| Crystal | Forbidden gap (eV) |
|---|---|
| Gd₂SiO₅ | 5.95 |
| Gd₂CuO₄ | 1.41 |
| Ba₂GdInSe₅ | 2.24 |
| Gd₂CCl₂ | 0.39 |
| GdPdBi | 0.08 |
| GdAlO₃ | 7.08 |